[experimental] BaBr2(H2O)2 (C2/c, at 589 nm, greatest principal value): refractive index = 1.748
[experimental] BaSiO3 (P212121, at 589 nm, greatest principal value): refractive index = 1.678
[experimental] SrAl2(SiO4)2 (C2/c, at 589 nm, least principal value): refractive index = 1.5741
[experimental] NiO (R-3m, at 620 nm): refractive index = 2.4
[experimental] KHSO4 (Pbca, at 589 nm, least principal value): refractive index = 1.445
[experimental] Be2GeO4 (R-3, powder, at 589 nm, in the basal plane): refractive index = 1.72
[experimental] Rb2Ca2S3O12 (P213, powder, at 589 nm): refractive index = 1.52
[experimental] ZnO (P63mc, at 2000 nm, along c): refractive index = 1.933
[experimental] Al2SiO4.09F1.91H0.09 (Pnma, at 589 nm, least principal value): refractive index = 1.6109
[experimental] Ca2ZnSi2O7 (P-421m, at 589 nm, in the basal plane): refractive index = 1.669
[experimental] Al2SiO5 (Pnma, at 589 nm, least principal value): refractive index = 1.659
[experimental] AlHO2 (Pnma, at 589 nm, least principal value): refractive index = 1.702
[experimental] CaSn(BO3)2 (R-3, at 589 nm, along c): refractive index = 1.66
[experimental] CaMg(CO3)2 (R-3, at 589 nm, in the basal plane): refractive index = 1.679
[experimental] BaBr2(H2O)2 (C2/c, at 589 nm, least principal value): refractive index = 1.72
[experimental] Te (P3121, at 5000 nm, along c, 295 K): refractive index = 6.316
[experimental] FeH4(ClO)2 (C2/m, at 589 nm, least principal value): refractive index = 1.605
[experimental] Ag3AsS3 (R3c, at 1709 nm, in the basal plane): refractive index = 2.7654
[experimental] Al0.144Ga0.856N (P63mc, film, at 1064 nm, in the basal plane): refractive index = 2.274
[experimental] HgS (P3121, at 10000 nm, along c, 295 K): refractive index = 2.8522
[experimental] C2N2 (Pbca, film, at 670 nm, 100 K): refractive index = 1.462
[experimental] NaZnF3 (Pnma, powder, at 589 nm): refractive index = 1.44
[experimental] CaMgSiO4 (Pnma, at 589 nm, greatest principal value): refractive index = 1.655
[experimental] ZnGeP2 (I-42d, at 2000 nm, along c): refractive index = 3.1889